Band gap
- PuS: 0.24 eV
- PuGa3: 0 eV
- PuCoGa5: 0 eV
- Pu2TeO2: 0.65 eV
- PuBe13: 0 eV
- PuRh3: 0 eV